For BiSeBr, $E_g$ = 1.5 eV.

LiBi₄Nb₃O₁₄ possesses a gap of 3.0 eV.

Bi2Te1.584S1.416 exhibits a gap of 0.2 eV.

The valence and conduction bands of RbBe₂BO₃F₂ are separated by about 8.18 eV.